Laboratory data

Q: What unit cell has been measured for Ce(SiPd)2 (I4/mmm, powder, 4.2 K)?
A: a = 4.221 Å, c = 9.896 Å.

Task: give the experimental result for CoC2O6 (C2/c).
Answer: unit cell 13.79 Å³ per atom

Task: give the experimental result for Ni2Si (Pnma, powder).
Answer: unit cell c = 7.094 Å

Q: What unit cell has been measured for Er5Pt2In4 (Pbam, polycrystal, 295 K)?
A: a = 17.945 Å, b = 7.952 Å, c = 3.594 Å.

Task: give the experimental result for C6HO2NCl4 (P-1, 293 K).
Answer: unit cell 16.62 Å³ per atom

Q: What unit cell has been measured for Bi2S2BrCl (Pnma)?
A: a = 8.008 Å, b = 4.03 Å, c = 9.861 Å.

Q: What unit cell has been measured for C3H3N7O3 (P-1, 150 K)?
A: a = 5.125 Å, b = 7.715 Å, c = 9.31 Å.

Q: What unit cell has been measured for La2Ni5C3 (P4/mbm)?
A: a = 8.331 Å, c = 4.028 Å, 13.98 Å³ per atom.

Task: give the experimental result for NaMn2O4 (Pnma).
Answer: unit cell a = 8.905 Å, b = 2.852 Å, c = 11.082 Å

Task: give the experimental result for RbAs (P212121).
Answer: unit cell a = 6.581 Å, b = 6.916 Å, c = 12.047 Å, 34.27 Å³ per atom

Task: give the experimental result for BaFe2As2 (Fmmm, 100 K).
Answer: unit cell a = 5.575 Å, b = 5.614 Å, c = 12.959 Å, 20.28 Å³ per atom

Q: What unit cell has been measured for ErH3O3 (P63/m)?
A: a = 6.243 Å, c = 3.527 Å, 8.50 Å³ per atom.

Q: What unit cell has been measured for CuC4O2N2H6Cl2 (Pc, 100 K)?
A: 10.95 Å³ per atom.

Task: give the experimental result for Ce5C2Br9 (Pnma, 293 K).
Answer: unit cell a = 11.215 Å, b = 9.854 Å, c = 16.395 Å, 28.31 Å³ per atom

Task: give the experimental result for EuIn2As2 (P63/mmc, hexagonal, 150 K).
Answer: unit cell a = 4.207 Å, c = 17.849 Å

Q: What unit cell has been measured for Li2IrO3 (Cccm, orthorhombic H<1> harmonic honeycomb (gamma-type))?
A: a = 5.912 Å, b = 8.446 Å, c = 17.836 Å.